The gap of ThTc2 is 0 eV, as it is metallic.

Th3N4 has a 1.7 eV gap.

ThRh3 has a gap of 0 eV. It is a metal.

Co3Th7 is a metallic conductor, and has no gap.